Band gap
- Ca2CdP2: 1.98 eV
- dicalcium silicide (Ca2Si): 0.9 eV
- CsCa2Nb3O10: 3.65 eV
- Na2CaV4O12: 2.92 eV
- Ca2FeClO3: 2.19 eV
- Ca2NiOsO6: 0.33 eV